Ca3Fe2Cl2O5 possesses a band gap of 2.08 eV. Ce2TeO2 has a wider band gap (2.1 eV) than Ba3Ge2O4Te3 (2.08 eV). Cu2V2O7 has a 2.2 eV band gap. Sm2O3 (Eg = 5.0 eV) is a wide-gap material. Cs2HgSe2(H2O)2's band gap is around 2.4 eV.